Sr2ZnTeO6 has a band gap of 4.14 eV.

BaTi2O5 has a band gap of about 3.4 eV.